Li0.1Zn0.9Ge1.1Ga0.9N3 has a band gap of 3.1 eV. Ca3GeO's band gap is 0.8 eV. Consider Tl2GeTe5, which has a band gap of about 0.17 eV. CoGe2 has no band gap: it is a metal. BaGa2GeS6 has a 3.26 eV band gap. GeIrTi has a band gap of 0 eV. It is a metal.